{"formula": "Nb5GaSn2 (I4/mcm)", "source": "lab-measured", "unit cell": "a = 10.586 Å, c = 5.177 Å, 18.13 Å³ per atom"}